Laboratory data

| compound | elastic constant C12 [GPa], measured |
|---|---|
| Fe1.048Ni2.952 (Fm-3m) | 144.4 |
| Cu0.972Au0.028 (Fm-3m) | 123.9 |
| TeO2 (P41212) | 51.2 |
| GaAsO4 (P3121) | 21.1 |
| TiO2 (P42/mnm) | 177 |
| Au (Fm-3m, 300 K) | 163 |
| LiI (Fm-3m, an adiabatic constant, at room temperature) | 14.3 |
| C (Fd-3m, doped, diamond) | 123.2 |
| Mg2Ge (Fm-3m) | 23 |
| AgCl (Fm-3m, at a low temperature, from ultrasonic speeds of sound, on a single crystal) | 39.1 |
| Fe0.105Ni0.895 (Fm-3m) | 143 |
| CoAl2O4 (Fd-3m) | 170.3 |
| ZrAl3 (I4/mmm, 295 K) | 70.5 |
| Re (P63/mmc) | 273 |
| PbTiO3 (P4mm) | 101 |
| ScTa(PbO3)2 (Fm-3m) | 59 |
| MgAl2O4 (Fd-3m, 295 K) | 157 |
| Pd (Fm-3m, 0 K) | 176.1 |
| BiB3O6 (C2, alpha, monoclinic, 300 K) | 61 |
| H2 (P63/mmc, 13.2 K) | 0.13 |
| ZnP2 (P43212, by ultrasound, on a single crystal) | 30.8 |
| Bi (R-3m, 295 K) | 24.42 |
| SiO2 (C2/c) | 82.1 |
| Fe0.404Ni0.596 (Fm-3m, 4 K) | 150.1 |
| Ti0.615V0.385 (Im-3m, 298 K) | 100.5 |
| Al (Fm-3m, face-centred cubic) | 61 |
| Al2SiO4.58F1.42H0.58 (Pnma) | 83.4 |
| Ti3Al (P63/mmc) | 89 |
| KI (Fm-3m) | 4.5 |
| LiH (Fm-3m) | 15 |
| CsI (Pm-3m, 4.2 K) | 7.93 |
| Fe1.087Ni2.913 (Fm-3m) | 144.4 |